The forbidden gap is 3.7 eV in BaTeO₃ (P21/m), against 3.27 eV in Na₂BaSnS₄. Take the forbidden gap of Ba₂Si₅N₈ to be 4.43 eV. What is the forbidden gap of barium indate? It is around 2.94 eV. It takes around 3.49 eV to lift an electron across the forbidden gap of NaBa₄Ge₃S₁₀Cl. It takes approximately 5.56 eV to lift an electron across the forbidden gap of BaZnBO₃F.